Some typical values of the band gap are 1.63 eV for Cu₂BaSnSe₂S₂, 2.1 eV for Cu₂WS₄, 0 eV for YbCuGe and 2.07 eV for Na₃CuSnSe₄.